Experimental results

[experimental] FeGe (P213, powder): Approximate Fe fraction x in cubic Mn(1-x)Fe(x)Ge (so 25% Mn) at which the spin helix's wave vector falls to zero (from 0.09 per nm in FeGe), the order turns ferromagnetic-like and the magnetic chirality reverses: value = 0.75 Fe fraction of the metal sites